Laboratory data

formula, source, value [GPa]
"FeSe (P4/nmm, tetragonal to hexagonal, 300 K): tetragonal to hexagonal transition", measured, 8
"CdS (F-43m, nanostructure): Pressure at which undoped zinc-blende CdS nanocrystals transform to the rock-salt phase on compression (nanocrystals, not bulk; the transition is reversible)", measured, 4.89
"Sn (Im-3m, polycrystal, 295 K): Pressure at which the bcc phase of Sn first appears, from the body-centred orthorhombic phase, on compression at room temperature", measured, 40.9
"VSe2 (P-3m1, powder, 1T trigonal, 300 K): isostructural transition within P-3m1, from kink in c/a ratio", measured, 6.7
"Si (Ia-3): Bulk modulus of silicon in the hexagonal-diamond (lonsdaleite-type) phase, polycrystalline. The value is the modulus of the hexagonal phase itself, not a difference from BC8 (Ia-3) silicon", measured, 91.8
"GeO2 (Pbcn, powder): Approximate transition pressure between Pnnm (CaCl2-type, the lower-pressure phase) and Pbcn (alpha-PbO2-type, the higher-pressure phase) GeO2, in samples laser-heated above 2000 K", measured, 50
"TePb (Fm-3m): Critical hydrostatic pressure at which the band gap of rock-salt PbTe, narrowing under compression, closes to zero", measured, 3
"TiSe2 (P-3m1, 1T trigonal): CDW quantum critical point", measured, 5.1
"ThC2 (C2/c, powder, monoclinic C2/c, 300 K): C2/c to C2/m on compression (phases coexist)", measured, 9.02
"Si (Fd-3m, diamond cubic, 300 K): third-order combination E1 = C111+2C112 at zero pressure", measured, -1860
"NbOCl2 (C2, ferroelectric (C2) to antiferroelectric (C2/c), 300 K): FE to AFE, onset of mixed-phase region on compression", measured, 3
"Sr2SnO4 (I4/mmm, powder, 295 K): Zero-pressure bulk modulus K0 = -V dP/dV of I4/mmm Sr2SnO4, from a third-order Vinet fit to the measured cell volume against hydrostatic pressure in the low-pressure phase (below about 9 GPa) at room temperature, with V0 = 206.80 A^3 and K0' = 3.6", measured, 122
"Y2O3 (Ia-3, nanostructure): Zero-pressure bulk modulus B0 = -V dP/dV of cubic Y2O3 in 37 nm particles, from a third-order Birch-Murnaghan fit of volume against pressure up to 12 GPa with B0' = 3 (uncertainty 7 GPa)", measured, 144
"WS2 (P63/mmc, powder): Zero-pressure isothermal bulk modulus K0 = -V dP/dV of WS2, from a third-order Birch-Murnaghan fit (K0' = 9.0) to room-temperature volumes up to 25.5 GPa; compressed without a pressure medium, so not strictly hydrostatic; uncertainty 1 GPa", measured, 61
"V3O5 (C2/c): Hydrostatic pressure (not biaxial strain) of the structural transition of V3O5 seen by single-crystal X-ray diffraction, taken to be the same P2/c to I2/c change that occurs on heating through 428 K at ambient pressure; compression favours the I2/c form", measured, 6.2
"AlF3 (R-3c, powder, 295 K): Approximate pressure of an apparent isostructural transition on compressing α-AlF3, above which the a axis stiffens and the c axis begins to shorten; the space group stays R-3c up to 49 GPa", measured, 12
"Fe(SbS2)2 (Pnma): Bulk modulus K0 describing the fall of cell volume under hydrostatic pressure (third-order Birch-Murnaghan fit, 0 to 8.05 GPa, room temperature, V0 = 608.78 A^3, K' = 7.0; no phase transition in this range)", measured, 37.2
"YSe (Fm-3m, powder): Highest pressure reached in room-temperature X-ray diffraction, up to which YSe keeps the rock-salt (B1) structure with no transition seen (a lower bound on any transition pressure, not a transition)", measured, 23
"Li3P (P63/mmc, powder): Pressure above which hexagonal Li3P (P63/mmc) transforms reversibly to the denser cubic Fm-3m phase, on increasing all-round compression (not biaxial strain) at room temperature", measured, 6
"Zr (P6/mmm, omega (hexagonal) to beta (bcc)): omega to beta (bcc) transition", measured, 33
"C14H10 (P21, powder): Pressure above which the intramolecular Raman modes of P21 phenanthrene near 710 and 1040 cm-1 begin to stiffen more steeply with pressure, marking the onset of a phase transition (compressed without a pressure medium)", measured, 5.7
GeO2 (P42/mnm): Pressure of the second-order ferroelastic transition of rutile-type GeO2 to the CaCl2-type phase on compression; the B1g Raman mode softens up to this pressure and then becomes a hardening Ag mode, measured, 26.7
"Bi (R-3m, polycrystal): Pressure at which bcc Bi (Bi-V) appears on static compression in helium at room temperature; it forms from the intermediate host-guest phase Bi-III, not directly from R-3m Bi", measured, 8.42
"MgWO4 (P2/c, wolframite): onset of wolframite to high-pressure phase (tentatively triclinic P-1, CuWO4-like), on compression", measured, 26
"PdTe2 (P-3m1, powder): Bulk modulus B0 from a Birch-Murnaghan fit to the decrease of the unit-cell volume under hydrostatic pressure up to 8 GPa at room temperature (methanol-ethanol medium, fitted with B0' = 6.7)", measured, 62.9
"SF6 (Im-3m): Pressure at which compressed SF6 changes from solid I (body-centred cubic) to solid II (monoclinic), as found by Raman spectroscopy", measured, 1.8
"CuSbS2 (Pnma, powder): Approximate pressure at which CuSbS2 powder begins to transform reversibly on compression from orthorhombic Pnma to a structure assigned as triclinic P1 (complete at 13 GPa)", measured, 8
"ZnSnO3 (R3c, powder): Lower bound on the pressure needed to turn LiNbO3-type (R3c) ZnSnO3 into the Pnma perovskite at room temperature: no transition to it or to any other polymorph was seen up to this pressure", measured, 24
"In2Se3 (R3m, powder, 295 K): Hydrostatic pressure at which R3m α-In2Se3 begins its first-order transition to monoclinic C2/m β'-In2Se3, on compression at room temperature", measured, 0.9
"V3Si (Pm-3n): Hydrostatic pressure at which the cubic-to-tetragonal (martensitic) transition temperature of V3Si, which falls linearly with pressure, comes down to the rising superconducting Tc, so that the lattice transformation is suppressed (extrapolated from measurements up to 1.8 GPa)", measured, 2.4
"NaOH (Cmcm, powder): Volume response of ambient-phase NaOH to hydrostatic pressure (not biaxial strain): fitted zero-pressure bulk modulus K0 = -V dP/dV, positive meaning the cell shrinks under pressure. The fit has an anomalous negative pressure derivative, K' = -16.0, so the crystal softens as it is compressed; a second-order refit that ignores this curvature gives about 12 GPa", measured, 25
"Zr (P63/mmc, 295 K): Pressure at which hcp (alpha) Zr transforms to the omega phase on compression at room temperature, marked by a discontinuity in electrical resistance (7.96 ± 0.16 GPa, gold pressure scale)", measured, 7.96